For Cu2CdGeS4, the energy gap is 2.05 eV.

Another example is GeP, with an energy gap of about 0.9 eV.